The band gap of TaB is 0 eV, as it is metallic. Consider CoTa2O6, which has a band gap of 3.22 eV.